Experimental results

[measured] Pd (Fm-3m, film): In-plane tensile strain of the Co layers (stretch of the in-plane Co interatomic distance, ±0.5) in a (111) multilayer of 13 periods of 10 Å Co and 11 Å Pd, about five planes of each; the in-plane distance grows as the Co layers get thinner: value = 3.6 %
[measured] Te2Mo (P21/m): Approximate decrease in the in-plane b lattice constant (3.4747 A at ambient) of monoclinic 1T'-MoTe2 from ambient pressure to 30.5 GPa (positive = contraction; the pressure medium freezes above about 10 GPa): value = 6 %
[measured] FeCo (Pm-3m): Increase, relative to ambient pressure, in the local magnetostrictive bond displacement (mainly along [100]) of FeCo at 7 GPa hydrostatic pressure, taken from the amplitude of the Fe K-edge differential X-ray absorption signal; positive means larger under pressure; uncertainty 10 percentage points: value = 20 %
[measured] FeSe (P63/mmc, powder, 16 K): Increase of the Fe-Se bond length when PbO-type FeSe (P4/nmm, slightly distorted to Cmma at low temperature; tetrahedral Fe) transforms to hexagonal NiAs-type (P63/mmc; octahedral Fe) FeSe at 9.0 GPa and 16 K; positive means longer in the hexagonal phase: value = 4 %